## CeMnSbO (P4/nmm, powder, 300 K)
Measured results
unit cell: c = 9.503 Å

## Ba0.5La0.5FeO3 (Pm-3m)
Measured results
unit cell: a = 3.941 Å

## Cu0.18HfSe2 (P-3m1)
Measured results
unit cell: a = 3.751 Å, c = 6.179 Å

## PrPt5 (P6/mmm)
Measured results
unit cell: a = 5.348 Å, c = 4.385 Å, 18.10 Å³ per atom

## AsS (P21/c)
Measured results
unit cell: 24.90 Å³ per atom

## C2H8CdI2N4S2 (P21/c, 293 K)
Measured results
unit cell: a = 10.481 Å, b = 7.64 Å, c = 15.133 Å

## OsCl2O (Immm)
Measured results
unit cell: c = 11.083 Å

## Na7Al3O8 (P-1)
Measured results
unit cell: 12.83 Å³ per atom

## C18H12N6NiS4 (P-1, 15 K)
Measured results
unit cell: 12.39 Å³ per atom

## C6H14F4S2Sn (P21/c, 120 K)
Measured results
unit cell: b = 8.415 Å

## HfCu5Sn2 (P63/mmc, polycrystal)
Measured results
unit cell: c = 15.416 Å

## C14H18CoN2O5 (Pm, 296 K)
Measured results
unit cell: 11.49 Å³ per atom

## K3Cu2Bi5S10 (Pnnm)
Measured results
unit cell: a = 14.173 Å, b = 17.69 Å, c = 4.036 Å, 25.30 Å³ per atom

## Cu3PS1.89Se2.11 (Pmn21)
Measured results
unit cell: a = 7.503 Å, b = 6.495 Å, c = 6.217 Å

## ScAl3C3 (P63/mmc)
Measured results
unit cell: a = 3.355 Å, c = 16.776 Å, 11.68 Å³ per atom

## Si2H2O3 (R-3)
Measured results
unit cell: a = 9.131 Å, c = 15.357 Å